USiS (P4/nmm) was studied experimentally, and its unit cell equals a = 3.767 Å, c = 8.285 Å, 19.59 Å³ per atom.
SrLiSb (Pnma) was studied experimentally, and its unit cell equals a = 8.044 Å, b = 4.816 Å, c = 8.455 Å, 27.29 Å³ per atom.